RuS1.90 is a semiconductor. Its band gap is approximately 1.25 eV.

La₃Ru₈B₆ is a metal (E_g = 0 eV).

RuTi has a band gap of 0 eV. It is a metal.

The band gap of URu₂Si₂ is 0 eV, as it is metallic.

CeRuSi₃ is a metal (E_g = 0 eV).

RuSbTe is characterized by a band gap of about 0.5 eV.